The valence and conduction bands of Nd4InSbS9 are separated by 2.12 eV.

Mn(SbO2)2 possesses a band gap of 2.65 eV.